Measured properties

## Pd (Fm-3m, polycrystal, calorimetric)
Measured results
Debye temperature: 278.3 K

## Ti3Al (P63/mmc, polycrystal, calorimetric)
Measured results
Debye temperature: 495 K

## Be3Al2Si6O18 (P6/mcc, elastic)
Measured results
Debye temperature: 799 K

## NbN (P63/mmc, ceramic, hexagonal epsilon-NbN, elastic, 300 K)
Measured results
Debye temperature: 738 K

## TaSi2 (P6222, elastic)
Measured results
Debye temperature: 552 K

## KCoF3 (Pm-3m, elastic, 295 K)
Measured results
Debye temperature: 435 K

## V3Ir (Pm-3n, calorimetric)
Measured results
Debye temperature: 445 K

## LaBiSSeO (P4/nmm, polycrystal, calorimetric)
Measured results
Debye temperature: 218 K

## YFe6Ge6 (Cmcm, calorimetric)
Measured results
Debye temperature: 486 K

## ZrN0.935 (Fm-3m, elastic)
Measured results
Debye temperature: 711 K

## SrAlGe (P-6m2, polycrystal, calorimetric)
Measured results
Debye temperature: 215 K

## Mo0.9Re0.1 (Im-3m, calorimetric)
Measured results
Debye temperature: 440 K

## La3Pd4Ge4 (Immm, U3Ni4Si4-type, calorimetric)
Measured results
Debye temperature: 256 K

## Sr2Mn2CuAs2O2 (I4/mmm, calorimetric)
Measured results
Debye temperature: 260 K

## U2SnRh2 (P4/mbm, calorimetric)
Measured results
Debye temperature: 168.1 K

## Ba3CaRu2O9 (P63/mmc, polycrystal, calorimetric)
Measured results
Debye temperature: 360 K

## Mn3Si2Te6 (P-31c, trigonal, calorimetric)
Measured results
Debye temperature: 159 K

## SrCu2As1.68Sb0.32 (I4/mmm, calorimetric)
Measured results
Debye temperature: 227 K

## Fe2.76Ge0.94Te2 (P63/mmc, calorimetric)
Measured results
Debye temperature: 234 K

## Cu0.03TaS2 (P63/mmc, doped, 2H, Cu-intercalated, calorimetric)
Measured results
Debye temperature: 246 K

## Sr2CuTe0.5W0.5O6 (I4/m, calorimetric)
Measured results
Debye temperature: 395 K

## Ce2Rh3Si5 (Ibam, orthorhombic U2Co3Si5-type, calorimetric)
Measured results
Debye temperature: 375 K

## NiSbS (P213, calorimetric)
Measured results
Debye temperature: 310 K

## PtGe (Pnma, ceramic, orthorhombic MnP-type, calorimetric)
Measured results
Debye temperature: 274 K